Strontium monoselenide (SrSe) has a bandgap of around 3.81 eV.

SrMg3SiN4 possesses a bandgap of 3.9 eV.

Ba0.75Sr1.25ZnWO6 is a wide-gap material. Its bandgap is about 3.58 eV.

SrLiAl3N4's bandgap is about 4.7 eV.

For Sr2SnSe3F2, the bandgap is 2.24 eV.

The accepted value for the bandgap of strontium metaplumbate (SrPbO3) is about 1.76 eV.